Cu2O (Pn-3m, cuprite) was studied experimentally, and its electron mass equals 0.985 m_e. As measured, ZrNiSn0.97Sb0.03 (F-43m, doped, half-Heusler, transverse) is found to have an electron mass of 0.76 m_e. GaN (P63mc, doped, along c, 300 K) was studied experimentally, and its electron mass equals 0.228 m_e. GaN (P63mc, doped, 60 K) was studied experimentally, and its electron mass equals 0.18 m_e. InGaSb2 (F-43m) was studied experimentally, and its electron mass equals 0.025 m_e. CuInSe2 (I-42d) was studied experimentally, and its electron mass equals 0.077 m_e. SrTiO3 (I4/mcm, doped, tetragonal perovskite) was studied experimentally, and its electron mass equals 1.4 m_e. SnO2 (P42/mnm, along c) was studied experimentally, and its electron mass equals 0.234 m_e. Cd2SnO4 (Fd-3m) was studied experimentally, and its electron mass equals 0.33 m_e. As measured, Mg2Sn (Fm-3m) is found to have an electron mass of 1.2 m_e. Sr0.97La0.03SnO3 (Pnma, film) was studied experimentally, and its electron mass equals 0.23 m_e. GeAs (C2/m, light holes, 120 K) was studied experimentally, and its electron mass equals 0.18 m_e. GaP (F-43m, transverse) was studied experimentally, and its electron mass equals 0.25 m_e. Pb0.9657Eu0.0343Te (Fm-3m, transverse, 4.2 K) was studied experimentally, and its electron mass equals 0.035 m_e. InAs (F-43m) was studied experimentally, and its electron mass equals 0.026 m_e. As measured, PbTe (Fm-3m, transverse, 4 K) is found to have an electron mass of 0.024 m_e. As measured, ZnInGaO4 (R-3m) is found to have an electron mass of 0.2 m_e.